| Material | Band gap (eV) |
|---|---|
| CsTe2O6 | 1.36 |
| Y3Sc2Al3O12 | 6.0 |